According to lab measurements, SmVO4 (I41/amd, to the scheelite type, at room temperature, by synchrotron x-ray diffraction, on a powder) has a transition pressure of 6.7 GPa. In the laboratory, Ba2Y(CuO2)4 (Cmmm, roughly, to a collapsed orthorhombic structure, at room temperature, by x-ray diffraction) shows a transition pressure of 10 GPa. According to lab measurements, HgTe (F-43m, to the cinnabar structure) has a transition pressure of 1.5 GPa. According to lab measurements, Ag2S (P21/c, to an orthorhombic P2₁2₁2₁ phase, by synchrotron x-ray diffraction, on a bulk sample) has a transition pressure of 5.1 GPa. In the laboratory, NdVO4 (I41/amd, roughly, to the monazite type, by optical absorption, on a single crystal) shows a transition pressure of 6 GPa. According to lab measurements, Cd(GaS2)2 (I-4, to a defect NaCl type, at room temperature, by x-ray diffraction, on a powder) has a transition pressure of 19 GPa.